Laboratory data

composition, source, value [A per unit Pb fraction]
"SnSe (Fm-3m, film): Linear slope of the cubic lattice constant of rock-salt (Sn,Pb)Se with Pb fraction: the cell expands as Pb replaces Sn (positive = expansion), reaching 6.1240 A at PbSe. Empirical calibration for Pb-rich alloys, applied here at 70-75% Pb", experimental, 0.1246